Researchers measured AsS (P21/c, powder, along a, 303 K) and found that its linear thermal expansion coefficient is 33.6 10⁻⁶/K. Researchers measured TiO2 (P42/mnm, powder, along c, 298.15 K) and found that its linear thermal expansion coefficient is 9.366 10⁻⁶/K. Researchers measured BaTiS3 (P63/mmc, in the basal plane, 255 to 325 K) and found that its linear thermal expansion coefficient is 27.8 10⁻⁶/K. Researchers measured CaNdGa3O7 (P-421m, in the basal plane, 298 to 773 K) and found that its linear thermal expansion coefficient is 5.4 10⁻⁶/K. Researchers measured EuVO4 (I41/amd, powder, 303 to 1173 K) and found that its linear thermal expansion coefficient is 6.23 10⁻⁶/K. Researchers measured PdSn4 (Ccce, along b, 298 K) and found that its linear thermal expansion coefficient is 28.18 10⁻⁶/K. Researchers measured HfB2 (P6/mmm, polycrystal, along c, 298 to 1023 K) and found that its linear thermal expansion coefficient is 6.81 10⁻⁶/K. Researchers measured LaBe13 (Fm-3c, powder, NaZn13-type cubic, 300 K) and found that its linear thermal expansion coefficient is 8.8 10⁻⁶/K. Researchers measured Cr3C2 (Pnma, 290 to 1070 K) and found that its linear thermal expansion coefficient is 10.3 10⁻⁶/K. Researchers measured Ca2Sb2O7 (Imma, powder, along c, 298 to 1273 K) and found that its linear thermal expansion coefficient is 7.56 10⁻⁶/K. When KLu(WO4)2 (C2/c, powder, 298 to 773 K) is measured, the linear thermal expansion coefficient is 9.73 10⁻⁶/K. When Pb3O4 (P42/mbc, along c, 298 to 763 K) is measured, the linear thermal expansion coefficient is 19.3 10⁻⁶/K. Researchers measured LiF (Fm-3m, 300 K) and found that its linear thermal expansion coefficient is 33.2 10⁻⁶/K. When B13N2 (R-3m, powder, in the basal plane, 298 to 1273 K) is measured, the linear thermal expansion coefficient is 6.1 10⁻⁶/K. When Fe2N0.650C0.270 (P-31m, along c, 295 to 573 K) is measured, the linear thermal expansion coefficient is 16.2 10⁻⁶/K. When Mg (P63/mmc, 293 K) is measured, the linear thermal expansion coefficient is 25.4 10⁻⁶/K. Researchers measured Sb2O3 (Pccn, powder, along b, 300 K) and found that its linear thermal expansion coefficient is 12.9 10⁻⁶/K. Researchers measured Tb (P63/mmc, in the basal plane, 295 K) and found that its linear thermal expansion coefficient is 9.3 10⁻⁶/K. When Bi (R-3m, 293 K) is measured, the linear thermal expansion coefficient is 13.1 10⁻⁶/K. Researchers measured Hf2InC (P63/mmc, powder, in the basal plane, 298 to 1073 K) and found that its linear thermal expansion coefficient is 7.2 10⁻⁶/K. When Ca3TaGa3Si2O14 (P321, powder, along c, 298 to 1073 K) is measured, the linear thermal expansion coefficient is 6.58 10⁻⁶/K. When FeSi2 (Cmce, polycrystal, 273 K) is measured, the linear thermal expansion coefficient is 7.7 10⁻⁶/K. Researchers measured Li2Si2O5 (Ccc2, powder, 298 to 673 K) and found that its linear thermal expansion coefficient is 10 10⁻⁶/K. When FeSiO3 (Pbca, powder, 293 to 901 K) is measured, the linear thermal expansion coefficient is 9.17 10⁻⁶/K.